The band gap is 0 eV for LaZn11, 3.32 eV for Cs2ZnGe3S8, 1.54 eV for Cu2.06Zn1.02Ge0.57Si0.41Se4, 2.21 eV for ZnP2 (P41212), 3.63 eV for SrZnGeS4 and 3.67 eV for ZnS.